Some typical values of the forbidden gap are 2.91 eV for C20H6F12N2S2 and 4.15 eV for CsPbCO3F.